ZrAl3 is a metal (Eg = 0 eV). Al2NpPd5 is metallic, so its gap is 0 eV. Li5AlSe4 possesses a gap of 3.65 eV. SrAl12O19 has a gap of 7.6 eV. CeFe2Al10 exhibits a gap of 0.06 eV. For HfAl3, the gap is zero. Al2Cu is metallic, so its gap is 0 eV. AlLa has a gap of 0 eV. It is a metal. It takes 9.0 eV to lift an electron across the gap of BeAl2O4. With a gap of 6.2 eV, Al23O27N5 is an insulator.